The conduction band of K₂Ti₄O₉ lies 3.54 eV above its valence band.

The conduction band of Sr₂Mg(BO₃)₂ lies 7.21 eV above its valence band.

AgAlO₂ is characterized by a forbidden gap of 2.95 eV.

The accepted value for the forbidden gap of Mg(SbO₃)₂ is about 4.05 eV.

Consider Ag₂GeO₃, which has a forbidden gap of 1.8 eV.

KH₃(SeO₃)₂ (E_g = 4.88 eV) is a wide-gap material.

It takes about 2.15 eV to lift an electron across the forbidden gap of LiVCuO₄.

La₂NiO₄ is known to have a forbidden gap of 4.0 eV.

Zn0.24Ga0.76N0.76O0.24 is a semiconductor whose forbidden gap is 2.78 eV.

How wide is the forbidden gap in CuBi₂O₄? It's approximately 1.75 eV.